formula & method & cohesive energy [eV per atom] \\
\hline
BaO (Fm-3m, with the zero-point motion left in, extrapolated to 0 K, from enthalpies of formation and atomisation) & experiment & 5 \\